For ditantalum silicide, the band gap is zero.

The band gap of platinum silicide (PtSi) is 0 eV, as it is metallic.

With a band gap of 1.54 eV, Cu2.06Zn1.02Ge0.57Si0.41Se4 is a semiconductor.

U2Co3Si5 is metallic, so its band gap is 0 eV.

NbRuSi has a band gap of 0 eV. It is a metal.

AgYSiS4 is a wide-gap material. Its band gap is approximately 3.18 eV.

The band gap of dizirconium silicide is 0 eV, as it is metallic.

UIrSi3 has a band gap of 0 eV. It is a metal.

Pentatungsten trisilicide (W5Si3) is metallic, so its band gap is 0 eV.

The band gap in Ba3Si6O12N2 amounts to around 5.25 eV.